formula & method & band gap [eV] \\
\hline
Bi1.5In0.5Se3 (R-3m, optical) & experiment & 0.6 \\
ZrTe5 (Cmcm, ARPES, 255 K) & experiment & 0.04 \\
InSe (R3m, nanostructure, 7 layers, Photoluminescence, 300 K) & experiment & 1.39 \\
Al0.38Ga0.62N (P63mc, optical absorption) & experiment & 4.36 \\
CdAs2 (I4122, optical absorption, 300 K) & experiment & 0.99 \\
AgAlSe2 (I-42d) & experiment & 2.55 \\
ZrNCl (R-3m) & experiment & 3.0 \\
Te0.3Se0.7 (P3221, film, transmittance and reflectance) & experiment & 1.36 \\
CuGaSe2 (I-42d, film, chalcopyrite, piezoelectric photoacoustic spectroscopy, 80 K) & experiment & 1.73 \\
SnS0.44Se1.56 (P-3m1, 8 nm, CdI2-type hexagonal, UV-vis-NIR absorption) & experiment & 1.39 \\
NbAgSe2O7 (Cmcm, powder, diffuse reflectance, 295 K) & experiment & 3.12 \\
VMoO5 (P4/n, photoacoustic spectroscopy) & experiment & 1.6 \\
Li2SnS3 (C2/c) & experiment & 2.38 \\
ZnCu2SnSe4 (I-4, film) & experiment & 0.9 \\
Cd0.5Zn0.5S0.5Se0.5 (P63mc, film, wurtzite, optical transmission, 300 K) & experiment & 2.43 \\
SrSn0.95Nb0.05O3 (Pnma, film, optical transmittance) & experiment & 4.35 \\